Nb₂InC is a metal (E_g = 0 eV). The band gap in YbNbO₄ amounts to 4.9 eV. The valence and conduction bands of Nb₃Cl₈ are separated by approximately 1.12 eV. For HfNb, the band gap is zero. LiNb0.25Ta0.75O3 possesses a band gap of 4.18 eV. What is the band gap of Nb₅Sb₄? It has none, as it is a metal.